Ga0.25Al0.75As is known to have a band gap of around 2.0 eV.

What is the band gap of AgAlS₂? It is about 3.13 eV.

What is the band gap of URu₂Al₁₀? It has none, as it is a metal.

Al₄SiO₈ is known to have a band gap of approximately 7.7 eV.

AlPt has no band gap: it is a metal.

For LaAl₂Ge₂, the band gap is zero.